Measured properties

| composition | elastic constant C11 [GPa], experimental |
|---|---|
| Mg2SiO4 (Fd-3m) | 327 |
| Mg0.982Mn0.018O2H2 (P-3m1) | 154 |
| Ta0.785W0.215 (Im-3m, 298 K) | 310.2 |
| Ti5Si3 (P63/mcm, hexagonal Ti5Si3, 298 K) | 285 |
| RbI (Fm-3m) | 25.75 |
| Ne (Fm-3m, 24.3 K) | 1.17 |
| TiB1.97 (P6/mmm) | 654.4 |
| TeO2 (P41212, 303 K) | 55.75 |
| SiO2 (P3221, 296 K) | 86.8 |
| Gd2SiO5 (P21/c) | 223 |
| Mg2Ge (Fm-3m) | 117.9 |
| Fe0.71Ni0.29 (Fm-3m) | 147.3 |
| CsBr (Pm-3m, at 4.2 K, on a single crystal) | 34.4 |
| CrSi2 (P6422) | 372.2 |
| SrMoO4 (I41/a) | 119 |
| YAg (Pm-3m, 300 K) | 102.4 |
| KP(HO2)2 (I-42d, 295 K) | 71.4 |
| Ti3Al (P63/mmc) | 176.2 |
| MgO (Fm-3m, rocksalt (cubic periclase), 300 K) | 296.7 |
| Kr (Fm-3m, 10 K) | 5.14 |
| TiSe2 (P-3m1) | 120 |
| RbCdF3 (Pm-3m) | 109.6 |
| In4Se3 (Pnnm) | 38.2 |
| Dy2Ti2O7 (Fd-3m, cubic pyrochlore, 1.3 K) | 355 |